For uranium beryllide, the band gap is zero.

Be22W has no band gap: it is a metal.

The accepted value for the band gap of beryllia (BeO) is around 10.6 eV.

The band gap of Be22Mo is 0 eV, as it is metallic.